Potassium graphite (KC8) has no energy gap: it is a metal.

Consider K3Sm(AsS4)2, which has an energy gap of about 2.2 eV.

KHg has no energy gap: it is a metal.

For KAgCdS2, the energy gap is 1.92 eV.

NaK3Sn3Se8's energy gap is approximately 2.2 eV.

KCeSiS4 exhibits an energy gap of 2.68 eV.

It takes 3.7 eV to lift an electron across the energy gap of K3GeS3(OH)(H2O).

It takes 0.9 eV to lift an electron across the energy gap of KZrCuSe3.

With an energy gap of approximately 2.89 eV, Na0.3K0.7Ag2PS4 is a semiconductor.

With an energy gap of 3.57 eV, KTaO3 (perovskite) is a wide-gap material.